La2Mn2Se2O3 has a band gap of approximately 1.38 eV.

LaPt is a metallic conductor, and has no band gap.

It takes 1.26 eV to lift an electron across the band gap of La3LuSe6.

La4Bi3 has a band gap of 0 eV. It is a metal.

What is the band gap of La3Pd4Ge4? It has none, as it is a metal.

For LaVSb3, the band gap is zero.